Bandgap
- BaPS3: 4.3 eV
- KYGeS4: 3.15 eV